H7C6SClO4 (P212121, 100 K) was studied experimentally, and its unit cell equals a = 6.68 Å, b = 10.97 Å, c = 11.02 Å, 10.6 Å³ per atom. GdPdSn (Pnma, polycrystal) was studied experimentally, and its unit cell equals c = 7.91 Å. Ba6Ca6Tl5Cu9O29 (P4/mmm) was studied experimentally, and its unit cell equals a = 3.84 Å, c = 51.54 Å, 13.8 Å³ per atom. As measured, Fe2.771Mn0.203O4 (Fd-3m) is found to have a unit cell of a = 8.42 Å. Zn0.97Al0.03O (P63mc, doped, wurtzite (B4)) was studied experimentally, and its unit cell equals a = 3.25 Å, c = 5.2 Å. As measured, Bi12GeO20 (I23) is found to have a unit cell of a = 10.14 Å. As measured, CeTl5Co2N12O24 (Pn-3) is found to have a unit cell of a = 10.59 Å, 13.5 Å³ per atom. Ca5Pd2 (C2/c) was studied experimentally, and its unit cell equals a = 16.69 Å, b = 6.71 Å, c = 7.7 Å. EuCuSb (P63/mmc) was studied experimentally, and its unit cell equals a = 4.51 Å, c = 8.54 Å. As measured, NaMgF3 (Pnma, 293 K) is found to have a unit cell of a = 5.48 Å, b = 7.65 Å, c = 5.33 Å, 11.2 Å³ per atom. RbV3O8 (P21/m, 110 K) was studied experimentally, and its unit cell equals b = 8.41 Å. As measured, TiC (Fm-3m, ceramic, fcc rocksalt) is found to have a unit cell of a = 4.33 Å. As measured, Gd2BiO2 (I4/mmm, powder) is found to have a unit cell of a = 3.92 Å. As measured, Gd0.5La1.5Ni7 (P63/mmc, hexagonal 2H, Ce2Ni7-type) is found to have a unit cell of a = 5.04 Å, c = 24.56 Å. Ca2CdSb2 (Pnma, 120 K) was studied experimentally, and its unit cell equals a = 7.25 Å, b = 4.6 Å, c = 17.52 Å, 29.2 Å³ per atom. As measured, AgC6F5 (Cmcm, 173 K) is found to have a unit cell of a = 9.87 Å, b = 11.4 Å, c = 5.61 Å, 13.2 Å³ per atom. As measured, Ni21SnB20 (Pm-3m, 295 K) is found to have a unit cell of a = 7.18 Å, 8.8 Å³ per atom. As measured, ThSb (Fm-3m) is found to have a unit cell of a = 6.32 Å. As measured, Ca2LiAlSi2 (Pnma, TiNiSi type, orthorhombic, Pnma setting, 200 K) is found to have a unit cell of a = 7.29 Å, b = 4.34 Å, c = 7.95 Å. As measured, Ho4CdIr (F-43m, powder) is found to have a unit cell of a = 13.48 Å. Co1.5Ni1.5(PO4)2 (P21/c, 295 K) was studied experimentally, and its unit cell equals a = 5.88 Å, c = 10.22 Å. As measured, TaMnGa (P63/mmc) is found to have a unit cell of c = 8.12 Å. LiMnAs (P4/nmm, powder, tetragonal, 293 K) was studied experimentally, and its unit cell equals a = 4.26 Å, c = 6.16 Å. As measured, La2Te4O11 (C2/c) is found to have a unit cell of 15.8 Å³ per atom. As measured, InTaO4 (P2/c, powder, wolframite) is found to have a unit cell of a = 4.83 Å, b = 5.78 Å, c = 5.16 Å. H11C4NO10 (P-1, 100 K) was studied experimentally, and its unit cell equals 8.8 Å³ per atom. Gd3Co0.75Ni1.25 (C2/m) was studied experimentally, and its unit cell equals a = 13.41 Å, b = 3.78 Å, c = 9.55 Å. As measured, Na6Sn2S7 (C2/c) is found to have a unit cell of a = 9.39 Å, b = 10.72 Å, c = 15.67 Å. As measured, Ta0.5V0.5 (Im-3m) is found to have a unit cell of a = 3.17 Å. As measured, Yb2AlSi2 (P4/mbm) is found to have a unit cell of a = 6.76 Å, c = 4.23 Å, 19.3 Å³ per atom. PbSe0.894S0.106 (Fm-3m) was studied experimentally, and its unit cell equals a = 6.1 Å. As measured, LaSiNi2 (R-3m, 293 K) is found to have a unit cell of a = 4.03 Å, c = 15.07 Å, 17.6 Å³ per atom.